V2PO5's bandgap is 0.48 eV.

The conduction band of Si4P4Ru lies around 1.9 eV above its valence band.

PRuTi has no bandgap: it is a metal.

BaSn(PO4)2 is characterized by a bandgap of 3.65 eV.

The valence and conduction bands of Rb4GeP4S12 are separated by 3.0 eV.

SrOs4As12 is a metallic conductor, and has no bandgap.

For Os2Lu, the bandgap is zero.

Os2Sc is metallic, so its bandgap is 0 eV.

OsBe2 is a metal ($E_g$ = 0 eV).

RbOs2O6 is a metal, with no bandgap.